[measured] Ni (Fm-3m, polycrystal): Approximate critical Cu fraction y in fcc Ni(1-y)Cu(y) at which the ferromagnetic Curie temperature, falling as Cu replaces Ni, reaches zero: value = 0.54 atomic fraction of Cu